Laboratory data

| compound | value [muB per formula unit], experimental |
|---|---|
| Cr2CdS4 (Fd-3m, 2 K): Saturated magnetic moment of ferromagnetic CdCr2S4 (Cr spins parallel) at 2 K, per formula unit containing two Cr atoms | 6 |
| Mn2AlV (Fm-3m): Total moment of a Mn2VAl single crystal with high but incomplete V/Al order: L21 order parameter 0.84 (1 = full V/Al order, 0 = random); the crystal is slightly Al-poor (Mn 50.5, V 26.9, Al 22.6 at.%), to which the authors ascribe the shortfall from 2 muB | 1.82 |